| Crystal | $E_g$ (eV) |
|---|---|
| LaO | 0 |
| CaFeOS | 1.43 |
| Y₃Si₅N₉O | 4.0 |
| Nd₂O₃ | 4.6 |
| CuGa0.3Al0.7O2 | 2.1 |
| Ba₃Y₄O₉ | 5.59 |
| Zn₂BHO₄ | 5.33 |
| Ag₂BiO₃ | 1.25 |
| Pr₂O₃ | 3.8 |
| CdSiO₃ | 5.1 |